| Crystal | Bandgap (eV) |
|---|---|
| GeV₄S₈ (F-43m) | 0.3 |
| Sr₂MnGe₂O₇ | 3.5 |
| ZnGa₂GeN₄ | 3.02 |
| LaCoGe₃ | 0 |
| Tl₄GeS₄ | 2.1 |
| Ti0.77Ge0.23O2 | 3.03 |